Band gap
- CsPb2Cl1.77Br3.23: 3.91 eV
- CsPbBr1.8Cl1.2: 2.53 eV